The accepted value for the band gap of Lu2SO2 is about 4.48 eV.

Li3GaP2 has a band gap of approximately 2.18 eV.